Osmium(IV) sulfide has a 2.0 eV energy gap. Zirconium monosulfide (ZrS) has no energy gap: it is a metal. E_g(Ag6PS5Br) = 1.95 eV. Ba3GeTeS4 is a semiconductor with an energy gap of 2.5 eV. BaSF possesses an energy gap of 2.7 eV. Cu0.735Ga0.71Ge0.285S2 (E_g = 2.11 eV) is a semiconductor.